Hafnium (Hf) is metallic, so its band gap is 0 eV.

Neodymium hafnate has a 5.0 eV band gap.

It takes approximately 0.6 eV to lift an electron across the band gap of HfGeTe4.

The band gap of hafnium disilicide (HfSi2) is 0 eV, as it is metallic.